{"formula": "YFeB4 (Pbam, 100 K)", "source": "measured", "unit cell": "a = 5.905 Å"}
{"formula": "CdH4Pb2C6N6O8 (C2/c, 293 K)", "source": "measured", "unit cell": "10.92 Å³ per atom"}
{"formula": "Cu0.7Zn0.3Cr2S4 (Fd-3m)", "source": "measured", "unit cell": "a = 9.878 Å"}
{"formula": "K3As (P63/mmc)", "source": "measured", "unit cell": "a = 5.782 Å, c = 10.222 Å, 36.99 Å³ per atom"}
{"formula": "K2CoH8C2O10 (P21/c)", "source": "measured", "unit cell": "10.35 Å³ per atom"}
{"formula": "TaC (Fm-3m)", "source": "measured", "unit cell": "a = 4.459 Å"}
{"formula": "KBiS2 (R-3m)", "source": "measured", "unit cell": "a = 4.12 Å, c = 22.09 Å"}
{"formula": "C6S5I2N2 (P21/c, 296 K)", "source": "measured", "unit cell": "19.90 Å³ per atom"}